Some typical values of the band gap are 0.5 eV for Eu3In2P4, 0 eV for YOs4P12, 0.73 eV for LaCd3P3, 0 eV for LaNi2P2, 1.7 eV for AgBi(PS3)2 and 0 eV for MoNiP.